Cs2AgTlCl6 (E_g = 1.96 eV) is a semiconductor. Tl2Hg3Se4 is characterized by a forbidden gap of 1.57 eV.